Some typical values of the band gap are 2.21 eV for GdFeO3, 0.08 eV for GdPdBi, 0.46 eV for PbGd2Te4, 2.25 eV for BiGdO3, 1.96 eV for BaGdCuSe3, 1.86 eV for Ag0.5Ga0.5Ge0.5Se2, 0 eV for CeRhGe3, 4.1 eV for Bi4Ge3O12, 2.57 eV for CuLa3GeS7 and 0 eV for Co2Ge.